Table 6. Bandgap of some solids
Material	Eg (eV)
Pb₉As₄S₁₅	1.6
SbAs	0